formula, source, band gap [eV]
"BeGeN2 (Pmc21, powder, diffuse reflectance)", lab-measured, 4.9
"Mg0.36Zn0.64O (P63mc, wurtzite with trace MgO impurity, optical transmittance, 300 K)", lab-measured, 4.2
"BiBr0.5I0.5 (C2/m, laser ARPES on cleaved (001), 77 K)", lab-measured, 0.1
"TiOF2 (Pm-3m, powder, cubic, UV-Vis diffuse reflectance)", lab-measured, 3.0
"Bi2MoO6 (Pca21, powder, orthorhombic gamma phase (Aurivillius), UV-Vis diffuse reflectance)", lab-measured, 2.7
CdTe (F-43m), lab-measured, 1.4